By experiment, one obtains for LiF (Fm-3m) a static permittivity of 9.
Measurements on Ba5Nb2Ta2O15 (P-3m1, polycrystal, 85.3% dense) yield a static permittivity of 27.
Measurements on ZrO2 (P42/nmc, film, 20 nm) yield a static permittivity of 38.
Measurements on Si(Bi3O5)4 (I23) yield a static permittivity of 56.
Measurements on TiO2 (P42/mnm, along c, 4 K) yield a static permittivity of 251.
Measurements on Ca0.9Sr0.1MnO3 (Pnma) yield a static permittivity of 42.
Measurements on LuF3 (Pnma, along a, 295 K) yield a static permittivity of 9.1.
By experiment, one obtains for BN (P63/mmc, hexagonal, along c) a static permittivity of 3.4.
By experiment, one obtains for CaO (Fm-3m) a static permittivity of 12.
Measurements on Ca3NbAl3(SiO7)2 (P321, in the basal plane) yield a static permittivity of 13.
By experiment, one obtains for Sr5Ta3NbO15 (P-3m1) a static permittivity of 33.
By experiment, one obtains for Al2SiO5 (Pnnm, powder) a static permittivity of 8.3.
Measurements on SbI3 (R-3, in the basal plane) yield a static permittivity of 16.